| Crystal | E_g (eV) |
|---|---|
| Li5GaSe4 | 3.2 |
| Li3Ge3Se6 | 2.08 |
| Rb4Pb(PSe4)2 | 2.22 |
| Cu2EuGeSe4 | 1.74 |
| HgEuGeSe4 | 1.97 |
| Sr2ZnCu2(SeO)2 | 2.16 |